Measured properties

## PrMn2Si2 (I4/mmm)
Experimental results
unit cell: a = 4.02 Å, c = 10.55 Å, 17.0 Å³ per atom